Values from experiment

Measurements on PdGa5 (I4/mcm, McMillan) yield an electron–phonon coupling constant of 0.49. By experiment, one obtains for Cu0.04PdTe2 (P-3m1, doped, CdI2 type, Cu intercalated, McMillan) an electron–phonon coupling constant of 0.64. By experiment, one obtains for RbNi2Se2 (I4/mmm, McMillan) an electron–phonon coupling constant of 0.49. Measurements on WB4.2 (P63/mmc, hexagonal, W-deficient diboride-derived with B3 triangles, McMillan) yield an electron–phonon coupling constant of 0.43.